Some typical values of the forbidden gap are 3.44 eV for CaMnGe₂O₆ and 2.3 eV for CaSnN₂.